Measured properties

composition, source, longitudinal speed of sound [km/s]
"Cr2AlC (P63/mmc, polycrystal)", lab-measured, 7.215
"Mg2GeO4 (Pnma, polycrystal, 98.3% dense, 293 K)", lab-measured, 7.4
Al2O3 (R-3c), lab-measured, 10.85
LuPO4 (I41/amd), lab-measured, 6.396
TiSi2 (Fddd), lab-measured, 8.629
"CaGa6Te10 (R32, ceramic, 95% dense, filled beta-Mn type, CaGa6Te10 type, 298 K)", lab-measured, 2.749
"Sc (P63/mmc, polycrystal)", lab-measured, 5.57
"Gd2Zr2O7 (Fm-3m, 98.25% dense)", lab-measured, 6.026
"KF (Fm-3m, 298 K)", lab-measured, 4.641
"CaSO6H4 (C2/c, 295 K)", lab-measured, 5.195